CeBRh3 (Pm-3m, polycrystal) | lab-measured | unit cell a = 4.18 Å
AgFeO2 (C2/m, 3-layer polytype, powder, 10 K) | lab-measured | unit cell b = 3.032 Å
C5H2NS (P-1, 173 K) | lab-measured | unit cell 12.78 Å³ per atom
Ba3AlP3 (Cmce, 200 K) | lab-measured | unit cell a = 19.357 Å
Li2NiGe3O8 (P4332) | lab-measured | unit cell a = 8.198 Å, 9.84 Å³ per atom
C10H8N2OS2 (P-1, 293 K) | lab-measured | unit cell 11.29 Å³ per atom
FeNiP2S6 (C2/m) | lab-measured | unit cell a = 5.86 Å, b = 10.15 Å, c = 6.652 Å
HoVO3 (Pnma) | lab-measured | unit cell c = 5.285 Å
C10H7CaN3O5 (P212121, 298 K) | lab-measured | unit cell a = 6.749 Å, b = 9.538 Å, c = 16.526 Å, 10.23 Å³ per atom
Nb0.9Ti0.1S2 (R3m, 3-layer polytype) | lab-measured | unit cell a = 3.33 Å, c = 17.887 Å
Na2MnH4Se2O10 (P21/c) | lab-measured | unit cell 11.38 Å³ per atom
Ag2HgI4 (I-4, powder) | lab-measured | unit cell a = 6.29 Å, c = 12.55 Å
InPt5P (P4/mmm, powder, tetragonal 1-5-1 layered structure, 300 K) | lab-measured | unit cell a = 3.947 Å, c = 6.974 Å
Cs2AgI3 (Pnma) | lab-measured | unit cell a = 14.39 Å, b = 5.02 Å, c = 15.16 Å, 45.63 Å³ per atom
CoTiO3 (R-3, powder, ilmenite, hexagonal setting) | lab-measured | unit cell a = 5.065 Å, c = 13.923 Å
Mn1.05Ni0.95Ga (P63/mmc) | lab-measured | unit cell a = 4.157 Å, c = 5.326 Å